CsLa2Ti2NbO10 is characterized by a forbidden gap of 3.85 eV.

La2PbSe4 is a semiconductor whose forbidden gap is 1.26 eV.

LaNi2 is metallic, so its forbidden gap is 0 eV.

The conduction band of LaGaS2O lies 3.0 eV above its valence band.

Lanthanum rhodium oxide is a semiconductor with a forbidden gap of 1.6 eV.

Lanthanum fluorosulfide (LaSF) is characterized by a forbidden gap of approximately 2.8 eV.

For lanthanum lutetium oxide (LaLuO3), the forbidden gap is 5.6 eV.

LaNiPO has a forbidden gap of 0 eV. It is a metal.

Consider lanthanum stannate (La2Sn2O7), which has a forbidden gap of approximately 4.5 eV.

LiLaSiS4 is a wide-gap material with a forbidden gap of approximately 3.71 eV.